Values from experiment

## Na3SbS3 (P213, powder)
Lab-measured results
highest zone-centre phonon: 334 cm⁻¹

## NdMnO3 (Pnma)
Lab-measured results
highest zone-centre phonon: 606 cm⁻¹